Co3Si is a metallic conductor, and has no energy gap.

Ti2Co has no energy gap: it is a metal.